CsZnAgS₂ is characterized by a gap of 2.12 eV.

The gap in AgBi(PSe₃)₂ amounts to approximately 1.4 eV.